Cd0.45Mg0.55Se ($E_g$ = 2.82 eV) is a semiconductor.

Pb₄SeBr₆ possesses a band gap of approximately 1.6 eV.